Measured properties

composition	nanoindentation hardness (lab-measured) [GPa]
Ge3N4 (Fd-3m, polycrystal)	31
Ta6Fe7 (R-3m, polycrystal, load 0.045 N)	16
HoMnO3 (P63cm, film, (0001) face)	14.2
BaF2 (Fm-3m, (100) face)	1.24
Ti0.54Ta0.22V0.24C (Fm-3m, load 0.006 N)	32
HfTa4C4.7 (Fm-3m, 97.7% dense)	19.3
MnAlCu2 (Fm-3m, polycrystal)	3.06
ReB2 (P63/mmc, polycrystal, load 0.72 N)	37
ZrC (Fm-3m, polycrystal, load 0.05 N, 300 K)	24
Be (P63/mmc, polycrystal, (0001) face)	6.5
Cr2AlC (P63/mmc)	9.7
UCu5 (F-43m, polycrystal)	5.2
Ti0.45Nb0.55C (Fm-3m, load 0.006 N)	31.3
Au5Sn (R3, polycrystal)	2.5
Sn3N4 (Fd-3m, polycrystal, load 0.003 N)	13
MgZn2 (P63/mmc, polycrystal)	5
Ti0.10Nb0.90C (Fm-3m, load 0.006 N)	32.3
PbTe (Fm-3m, (001) face, load 0.001 N, 295 K)	0.494
TaC (Fm-3m, polycrystal, 98.3% dense)	13.3
NbC (Fm-3m, polycrystal)	27.2
Ti0.54Ta0.38V0.08C (Fm-3m, load 0.006 N)	31
HfC (Fm-3m, polycrystal, load 0.05 N, 300 K)	25
Ti2AlN (P63/mmc, film)	16
Fe3N1.08 (P6322)	10.1
MgScAlO4 (R-3m)	12.1
Ti3SnC2 (P63/mmc)	9.3
ZrN (Fm-3m, film, 780 nm, load 0.005 N)	27
Cr2AlC (P63/mmc, (10-10) face)	8.4
HfTaC1.88 (Fm-3m, 95.7% dense)	22.1
CdSiP2 (I-42d)	9.9
ZnSe (F-43m)	1.47